Some typical values of the band-gap energy are 0 eV for MgCu₂ and 2.21 eV for Ba₂Cd₂Cu₂S₅.